Experimental results

Cs2AgBiBr6 (Fm-3m, powder): Pressure at which the cubic Fm-3m phase is first seen to turn tetragonal on compression, from splitting of the (400) diffraction peak; the average structure is still cubic at 2.1 GPa by measurement -> value 2.4 GPa
CeTiGe3 (P63/mmc, hexagonal perovskite BaNiO3-type): p1, ferromagnetic phase to MP2 (probably antiferromagnetic), low temperature limit by measurement -> value 4.1 GPa
GaAs (P63mc, nanostructure): Hydrostatic pressure above which wurtzite GaAs has fully transformed to the orthorhombic (Cmcm) phase on compression at room temperature; the phases coexist from about 19 GPa by measurement -> value 21 GPa
AsS (P21/c): Zero-pressure bulk modulus, -V dP/dV, of realgar from the shrinking of its cell under hydrostatic pressure (not shear) up to 5.40 GPa, with pressure derivative 8.7 by measurement -> value 10.5 GPa
HfS2 (P-3m1, 1T to orthorhombic Immm): P-3m1 to Immm by measurement -> value 12 GPa
PbF2 (Fm-3m): Approximate hydrostatic pressure needed to change fluorite (beta) PbF2 to the orthorhombic (alpha, Pnma) form, a sluggish transition by measurement -> value 0.4 GPa
ZrO2 (P42/nmc): Pressure above which tetragonal ZrO2, held above 600 degC, transforms on compression to the denser orthorhombic cotunnite-type phase; the boundary is almost independent of temperature by measurement -> value 12.5 GPa
FeB4 (Pnnm): Approximate highest pressure reached on room-temperature compression, up to which the orthorhombic Pnnm structure persists with no phase transition (a lower bound on any transition pressure, not a transition); the a axis is the most compressible and the b axis the stiffest by measurement -> value 40 GPa
GdMnO3 (Pnma, powder, orthorhombic perovskite to metrically cubic, 300 K): Pnma to cubic (P213 model), insulator to metal; hysteresis about 6 GPa by measurement -> value 50 GPa
Fe3Pt (Pm-3m, powder): Pressure above which the ferromagnetic Pt 5d moment of ordered Fe3Pt (Pt L3 XMCD signal in 0.6 T) vanishes at room temperature; the signal falls from 0.8 GPa on, in a reversible ferromagnetic-to-paramagnetic transition (not a low-temperature moment collapse) by measurement -> value 3.5 GPa
WC (P-6m2, powder): Incompressibility of the c axis under quasi-hydrostatic pressure, in the volume-like convention K_c = -(1/3) dP/dln(c) at zero pressure, from a Birch-Murnaghan fit to c(P) up to 59 GPa (positive: c shrinks under pressure) by measurement -> value 456 GPa
Fe (Im-3m, 300 K): Elastic constant C13 of iron after the change from bcc to hcp (epsilon), under 33 GPa of pressure at 300 K; the value for the hcp phase itself, not a difference by measurement -> value 171 GPa
BaF2 (Fm-3m, powder): Pressure above which BaF2 (fluorite at ambient pressure, cotunnite above about 3 GPa) transforms to the hexagonal Ni2In-type P63/mmc phase, on compression by measurement -> value 12 GPa
ZnO (Fm-3m, powder, 300 K): Zero-pressure bulk modulus of rocksalt (B1) ZnO at 27 °C; higher than the 128.4 GPa measured for wurtzite (B4) ZnO in the same study by measurement -> value 197 GPa
InP (F-43m, powder): Bulk modulus of rocksalt InP at the zinc-blende to rocksalt transition pressure of 10.8 GPa, not at zero pressure (uncertainty 10 GPa); zinc-blende InP has 76 GPa at zero pressure in the same experiment by measurement -> value 130 GPa
C5FeO5 (C2/c, 300 K): Pressure at which the C2/c crystal (phase I, frozen from the liquid at about 0.2 GPa) transforms to phase II on compression at room temperature by measurement -> value 1 GPa
V (Im-3m, powder, bcc to rhombohedral): bcc to rhombohedral, He medium by measurement -> value 69 GPa
C4H10N2O4 (P212121): Pressure at which compressed L-asparagine monohydrate shows its most pronounced, reversible solid-solid transition (it sets in between 9.3 and 9.9 GPa, after several lesser transitions), inferred from abrupt changes across the whole Raman spectrum by measurement -> value 9.9 GPa
Co (P63/mmc): Static pressure above which the E2g Raman frequency and the shear modulus of hcp Co depart from a linear dependence on density (measured up to 120 GPa) by measurement -> value 60 GPa
LaS (Fm-3m, powder): Pressure at which LaS transforms on compression from the rock-salt (B1) to the CsCl-type (B2) structure; reported as the range 27-28 GPa, of which this is the lower end by measurement -> value 27 GPa
La3Ni2O7 (Cmcm, powder, bilayer Ruddlesden-Popper, orthorhombic Amam, 300 K): Amam to Fmmm structural transition, anomaly in reflection positions by measurement -> value 10 GPa
InSe (P-6m2, powder): Zero-pressure bulk modulus of the rocksalt high-pressure phase of InSe (stable above about 10 GPa), from an equation of state with B0' = 4; the value of the rocksalt phase itself, not a difference by measurement -> value 51.2 GPa
FeAs (Pnma, powder): Approximate pressure above which the antiferromagnetic (spin-density-wave) order of FeAs is lost, as inferred from the disappearance of its Hall and resistivity signatures (the moment was not probed directly); the MnP-type structure persists. Diamond anvil cell with no pressure medium (only quasi-hydrostatic) by measurement -> value 11 GPa
AlN (Fm-3m, powder): Pressure of the wurtzite-rocksalt phase boundary of AlN (equal Gibbs energies) at 1000-2000 K, lower end of the measured range of 11-12 GPa; wurtzite is stable below it and rocksalt above it by measurement -> value 11 GPa
BN (R3m): Elastic constant C11 of BN in the P63/mmc structure (hBN, AA' stacking) at room temperature; the value of that phase itself, not a difference from R3m by measurement -> value 811 GPa
Zn3P2 (P42/nmc): Pressure at which tetragonal Zn3P2 begins, on compression, to transform irreversibly to a high-pressure phase refined as orthorhombic Pmmn (the change is complete at about 17.7 GPa) by measurement -> value 11 GPa
PbSe (Fm-3m, powder): Pressure at which PbSe starts to transform from the intermediate orthorhombic (Pnma) phase to the CsCl-type (Pm-3m) phase, on compression by measurement -> value 19.5 GPa
HgSe (F-43m): Pressure above which compressed HgSe (zinc blende at ambient pressure, cinnabar in between) has transformed to the NaCl structure, marked by the complete loss of its Raman modes by measurement -> value 16 GPa
ZrTiO4 (Pbcn, ceramic, columbite-type to baddeleyite-type, 300 K): onset on compression, Pbcn to P21/c by measurement -> value 10.7 GPa
Fe(SbS2)2 (Pnma): Bulk modulus K0 describing the fall of cell volume under hydrostatic pressure (third-order Birch-Murnaghan fit, 0 to 8.05 GPa, room temperature, V0 = 608.78 A^3, K' = 7.0; no phase transition in this range) by measurement -> value 37.2 GPa
CdTe (F-43m, 295 K): Approximate pressure at which CdTe, zincblende at ambient pressure, turns to the rock-salt phase on loading at room temperature, seen as abrupt changes in resistivity, carrier concentration and Hall mobility by measurement -> value 4 GPa
Nb3Al (Pm-3n): Pressure above which the measured volume-pressure curve of cubic A15 Nb3Al shows a compressibility anomaly (isostructural, with no change of space group; compressed up to 39.5 GPa) by measurement -> value 19.2 GPa